The valence and conduction bands of Nb₈Cu₂O₂₁ are separated by 1.65 eV. KBiFe₂O₅ ($E_g$ = 1.6 eV) is a semiconductor.